compound	Poisson's ratio (experimental)
Cu2CoSnSe4 (I-42m, ceramic, stannite, 300 K)	0.3
PbS (Fm-3m)	0.276